Reported measurements

composition & method & unit cell \\
\hline
YPd5Al2 (I4/mmm, powder, tetragonal ZrNi2Al5-type) & experiment & a = 4.121 Å, c = 14.822 Å \\